Band-gap energy
- Sn3Se5S: 1.41 eV
- BiSI: 1.63 eV
- KAgCdS2: 1.92 eV
- Li4P2S6: 3.74 eV
- AsSBr: 2.5 eV
- C10H4N4S4: 2.61 eV